Researchers measured Re (P63/mmc, 298.15 K) and found that its standard entropy is 36.9 J/(mol K).

When Er (P63/mmc, 298.15 K) is measured, the standard entropy is 73.2 J/(mol K).